It takes 1.86 eV to lift an electron across the bandgap of LiCu₃TiSe₄.

Cu(OH)Cl has a 2.4 eV bandgap.

KHfCuS₃ is characterized by a bandgap of 1.7 eV.

Consider BaCu₃InS₄, which has a bandgap of 2.02 eV.

CuYO₂ is a wide-gap material with a bandgap of around 3.5 eV.

The valence and conduction bands of Cu₂MgSiS₄ are separated by 3.2 eV.

BaCu₃GaS₄ is characterized by a bandgap of 2.2 eV.

CuV₂S₄ has a bandgap of 0 eV. It is a metal.

The conduction band of Cu2ZnSn0.5Si0.5S4 lies approximately 1.7 eV above its valence band.

With a bandgap of 1.5 eV, CaCuO₂ is a semiconductor.